The band gap in tungsten(IV) selenide (WSe2) amounts to around 1.2 eV.

GaTe0.65Se0.35 exhibits a band gap of about 1.8 eV.

The valence and conduction bands of LaFS0.51Se0.49 are separated by 2.35 eV.

For Ag2In2SiSe6, E_g = 1.68 eV.